Measured properties

[measured] Ce2RuZn4 (P4/nmm, of the Ce moments, by specific heat, on a polycrystal, for Ce): Néel temperature = 2 K
[measured] Cr2F5 (C2/c, by magnetic susceptibility): Néel temperature = 40 K
[measured] SrYb2O4 (Pnma, roughly, by neutron scattering, on a single crystal): Néel temperature = 0.9 K
[measured] FeGeO3 (C2/c, roughly, by neutron diffraction, on a powder): Néel temperature = 45 K
[measured] CePd2Si2 (I4/mmm, roughly, from neutron experiments): Néel temperature = 10 K
[measured] EuPd2As2 (I4/mmm, by magnetic susceptibility, on a single crystal): Néel temperature = 11 K
[measured] DyCo2Ge2 (I4/mmm, give or take 0.7, of the Dy moments, from heat capacity, resistivity and magnetisation, on a single crystal, for Dy): Néel temperature = 16 K
[measured] KCrF3 (C2/m, where incommensurate order sets in, from the heat capacity, on a polycrystal): Néel temperature = 80 K
[measured] Ba2YFe3O8 (P4/mmm): Néel temperature = 660 K
[measured] Sr2FeClO3 (P4/nmm, roughly, by Mössbauer spectroscopy, on a powder): Néel temperature = 311 K
[measured] Co2Si2U (I4/mmm, of the U moments, for U): Néel temperature = 82 K
[measured] TbPdSn (Pnma, by magnetic susceptibility): Néel temperature = 24 K